Ge₁₀Ir₄Y₅
Bandgap: 0 eV

NdAl₄Ge₂Au
Bandgap: 0 eV

Li₂ZnGeS₄
Bandgap: 4.07 eV

cadmium germanium diphosphide
Bandgap: 1.8 eV

GeS0.63Se0.37
Bandgap: 1.42 eV

Mn₅Ge₃
Bandgap: 0 eV